Table 6. Gap of some solids
Material	Eg (eV)
PbI2	2.32
Pb3Nb2O8	2.72
Ca2PbO4	2.94
ScNb(PbO3)2	3.2